Table 2. Forbidden gap of some solids
Material	E_g (eV)
BeTe	2.8
CsZnGdTe3	2.12
Cr2Ge2Te6	0.6
CsBi4Te6	0.1
Pr2TeO2	2.6
BaTeO3 (P21/m)	3.7
Cd0.9Be0.1Te	1.72
Li2TeS3	1.95
Rb2TeCl6	2.38
TeO3	3.25